## TiO2 (P21/c)
Lab-measured results
unit cell: 8.68 Å³ per atom